copper indium selenide (CuInSe₂)
Bandgap: 1.02 eV

Cu0.735Ga0.71Ge0.285S2
Bandgap: 2.11 eV

LaOCuS
Bandgap: 3.1 eV

CuIn0.88Ga0.12Se2
Bandgap: 1.02 eV